How wide is the band gap in copper cadmium germanium selenide (Cu2CdGeSe4)? It's approximately 1.2 eV.

Another example is Cu2HgSnS4, with a band gap of about 0.9 eV.

How wide is the band gap in copper(I) tetrabromoaluminate? It's around 4.39 eV.

The conduction band of NaCu2O2 lies approximately 2.25 eV above its valence band.